Bi0.6Sb1.4Te3 is a narrow-gap material. Its band gap is about 0.18 eV. InSbMoO6 is known to have a band gap of approximately 2.9 eV. Another example is K6Sb12O18(SbS3)2, with a band gap of about 2.25 eV. EuPd2Sb2 is a metal (E_g = 0 eV). Pb5Sb4S11 is known to have a band gap of around 1.32 eV. ErNi0.96Sb has a band gap of around 0.1 eV. Gd2FeSbO7 has a 2.15 eV band gap. For zinc monoantimonide (ZnSb), E_g = 0.56 eV. Consider KSb, which has a band gap of 0.9 eV. For U3Ni3Sb4, E_g = 0.27 eV.